Band-gap energy
- CuAlGeSe4: 2.25 eV
- NaHfCuS3: 1.5 eV
- copper indium sulfide: 1.53 eV
- Sr2ZnCu2(SO)2: 2.7 eV